Task: give the experimental result for Dy2Hf2O7 (Fm-3m, 298 K).
Answer: heat capacity 232 J/(mol K)

Task: give the experimental result for HgTe (F-43m, 300 K).
Answer: heat capacity 53.16 J/(mol K)

Q: What heat capacity has been measured for EuPd2As2 (I4/mmm, ThCr2Si2-type, 300 K)?
A: 123 J/(mol K).

Q: What heat capacity has been measured for Na2NpO4 (Pbam, 298.15 K)?
A: 152 J/(mol K).

Task: give the experimental result for Li3FeN2 (Ibam, powder, 300 K).
Answer: heat capacity 124.1 J/(mol K)

Q: What heat capacity has been measured for Pr2O3 (P-3m1, 298.15 K)?
A: 117.4 J/(mol K).

Task: give the experimental result for Fe2.92Ge1.02Te2 (P63/mmc, hexagonal layered Fe3GeTe2 type, 295 K).
Answer: heat capacity 156 J/(mol K)

Q: What heat capacity has been measured for C4H10N2O4 (P212121, 298.15 K)?
A: 208 J/(mol K).

Task: give the experimental result for SnSe (Pnma, polycrystal, 295 K).
Answer: heat capacity 47.44 J/(mol K)

Task: give the experimental result for Mn7SiO12 (I41/acd, 298.15 K).
Answer: heat capacity 380.8 J/(mol K)

Q: What heat capacity has been measured for SnS2 (P-3m1, 298.15 K)?
A: 70.11 J/(mol K).

Q: What heat capacity has been measured for Sr2NiMoO6 (I4/m, 298.15 K)?
A: 202.3 J/(mol K).

Q: What heat capacity has been measured for NiO (Fm-3m, at 298.15 K, from several heat-capacity studies)?
A: 44.4 J/(mol K).

Q: What heat capacity has been measured for AgBr (Fm-3m, 298.15 K)?
A: 52.4 J/(mol K).

Q: What heat capacity has been measured for CuCl2 (C2/m, 298.15 K)?
A: 71.91 J/(mol K).

Task: give the experimental result for Zn2SiO4 (R-3, 298.15 K).
Answer: heat capacity 123.3 J/(mol K)

Q: What heat capacity has been measured for BeF2 (P3121, 298.15 K)?
A: 51.81 J/(mol K).

Task: give the experimental result for MgSiN2 (Pna21, polycrystal, 300 K).
Answer: heat capacity 61.72 J/(mol K)

Q: What heat capacity has been measured for MgH8SO8 (P21/c, powder, 298.15 K)?
A: 260.1 J/(mol K).

Task: give the experimental result for GaAs (F-43m, 298.15 K).
Answer: heat capacity 46.2 J/(mol K)

Q: What heat capacity has been measured for CdO (Fm-3m, 298.15 K)?
A: 43.4 J/(mol K).

Q: What heat capacity has been measured for NbO (Pm-3m, 298.15 K)?
A: 41.3 J/(mol K).

Q: What heat capacity has been measured for FeAl2O4 (Fd-3m, polycrystal, 298.15 K)?
A: 124.4 J/(mol K).

Task: give the experimental result for KTa0.67Nb0.33O3 (Pm-3m, 303.15 K).
Answer: heat capacity 100.6 J/(mol K)